The band gap is 0 eV for YNiBC and 8.23 eV for CsBe2BO3F2.